Table 2. Band gap of some solids
Material	E_g (eV)
TiIrSb	2.4
Ti3Ir	0